Experimental results

Na5Al3F14 (P4/mnc, 298.15 K) by measurement -> heat capacity 453.9 J/(mol K)
NaBr (Fm-3m, 298.15 K) by measurement -> heat capacity 51.4 J/(mol K)
C24H12 (P21/c, 298.15 K) by measurement -> heat capacity 313.8 J/(mol K)
Fe2SiO4 (Pnma, 298.15 K) by measurement -> heat capacity 132.9 J/(mol K)
SiO2 (P41212, 298.15 K) by measurement -> heat capacity 44.94 J/(mol K)
FeSiO3 (Pbca, 298.15 K) by measurement -> heat capacity 90.65 J/(mol K)
MnTiO3 (R-3, 298.15 K) by measurement -> heat capacity 99.85 J/(mol K)
NiO (Fm-3m, 300 K) by measurement -> heat capacity 44.06 J/(mol K)
Ti4AlN3 (P63/mmc, 298 K) by measurement -> heat capacity 150 J/(mol K)
V2O5 (Pmmn, powder, 298 K) by measurement -> heat capacity 127.6 J/(mol K)
CaMgSiO4 (Pnma, 298.15 K) by measurement -> heat capacity 123 J/(mol K)
Sm2CuO4 (I4/mmm, 298 K) by measurement -> heat capacity 152 J/(mol K)
CsI (Pm-3m, 298.15 K) by measurement -> heat capacity 52.8 J/(mol K)
NaAlSi3O8 (P-1, 298.15 K) by measurement -> heat capacity 205 J/(mol K)
CdP2 (P43212, 300 K) by measurement -> heat capacity 68.19 J/(mol K)
Li3FeN2 (Ibam, powder, 300 K) by measurement -> heat capacity 124.1 J/(mol K)
CaSiO3 (P-1, 298.15 K) by measurement -> heat capacity 86.2 J/(mol K)
Tb (P63/mmc, 298.15 K) by measurement -> heat capacity 28.9 J/(mol K)
EuMg2Bi2 (P-3m1, trigonal CaAl2Si2-type, 300 K) by measurement -> heat capacity 122 J/(mol K)
EuNiGe3 (I4mm, ceramic, BaNiSn3-type tetragonal, 300 K) by measurement -> heat capacity 122 J/(mol K)
Ir (Fm-3m, 298.15 K) by measurement -> heat capacity 25.1 J/(mol K)
NiO (Fm-3m, 300 K) by measurement -> heat capacity 44.5 J/(mol K)
U3Si (I4/mcm, 298.15 K) by measurement -> heat capacity 107.9 J/(mol K)
Co (P63/mmc, 298.15 K) by measurement -> heat capacity 24.8 J/(mol K)
C (P63/mmc, 298.15 K) by measurement -> heat capacity 8.5 J/(mol K)
GeP (C2/m, 298.15 K) by measurement -> heat capacity 44.36 J/(mol K)
MgSiO3 (R-3, 300 K) by measurement -> heat capacity 77 J/(mol K)
ZrTe2 (P-3m1, 298.15 K) by measurement -> heat capacity 74.1 J/(mol K)
PtS (P42/mmc, 298.15 K) by measurement -> heat capacity 43.4 J/(mol K)
Na2SO3 (P-3, 298.15 K) by measurement -> heat capacity 120.3 J/(mol K)
LaF3 (P-3c1, 298.15 K) by measurement -> heat capacity 90.28 J/(mol K)
Al2Si4O10(OH)2 (P-1, 298.15 K) by measurement -> heat capacity 293.8 J/(mol K)